Table 8. Forbidden gap of some solids
Material	Eg (eV)
YbV₂BiO₈	2.6
BaFMgBi	0.9